Some typical values of the gap are 6.46 eV for Cs2NaLu0.995Ce0.005Br6, 2.53 eV for Na4MgGe2Se6, 5.0 eV for NaSb3F10, 4.9 eV for Cs2NaInCl6, 11.5 eV for NaF and 3.3 eV for Bi0.5Na0.5TiO3.